Zn3Ta2O8 (E_g = 4.5 eV) is a wide-gap material.

SrCuO2 is a semiconductor. Its band gap is 1.42 eV.

SrGeO3 (Pm-3m) has a band gap of about 2.7 eV.

Another example is Cu2PbO2, with a band gap of around 1.7 eV.

LaNb3O9 has a band gap of 3.22 eV.

The accepted value for the band gap of Na2W4O13 is 3.1 eV.